Table 4. Band gap of some solids
Material	E_g (eV)
In0.99Ga0.01As	0.41
Hg₃AsS₄Br	2.43
Ca₂CdAs₂	1.0
As0.72P0.28	0.17
EuFe₂As₂	0
Ga0.25Al0.75As	2.0